For Cs3Sb0.48Bi1.52Cl9, Eg = 2.88 eV. For triniobium octachloride, the band gap is about 1.12 eV. Consider tritellurium dichloride (Te₃Cl₂), which has a band gap of about 1.52 eV. Hg₂Cl₂ is a wide-gap material with a band gap of around 3.5 eV. The conduction band of Cu₆PS₅Cl lies about 2.22 eV above its valence band. Silver(I) chloride (AgCl) is a wide-gap material. Its band gap is 3.2 eV. Cs2SnCl5.77Br0.23 exhibits a band gap of around 4.63 eV. For Bi₃O₄Cl, Eg = 2.8 eV. Consider lanthanum(III) chloride, which has a band gap of 7.0 eV. Consider CsPbBr0.3Cl2.7, which has a band gap of around 2.86 eV.